For (Al0.11Ga0.89)2O3, $E_g$ = 4.88 eV. The valence and conduction bands of BaNb2O6 are separated by around 3.77 eV. How wide is the gap in V2O5? It's 2.24 eV. With a gap of about 1.34 eV, Ho4O4Se3 is a semiconductor.